CaAs3 is characterized by a band gap of around 0.17 eV.

The band gap in Cs3BAs2 amounts to 1.8 eV.

Take the band gap of Ba2As2S4.8Se0.2 to be 1.92 eV.

What is the band gap of SrPtAs? It has none, as it is a metal.